Table 1. Band gap of some solids
Material	$E_g$ (eV)
LaNiBN	0
diboron trioxide	9.0
Ba₂Mg(BO₂)₆	6.97
CePt₃B	0
tricobalt boride (Co₃B)	0
BiB₂O₄F	4.43
indium(III) borate (InBO₃)	5.3
Bi₄B₂O₉	3.02
lanthanum tetraboride	0
Mn₃B₄	0